The conduction band of LaOCuSe lies around 2.8 eV above its valence band. The bandgap of La7Pd3 is 0 eV, as it is metallic. What is the bandgap of LaRhP? It has none, as it is a metal. CuLa3GeS7 possesses a bandgap of approximately 2.57 eV.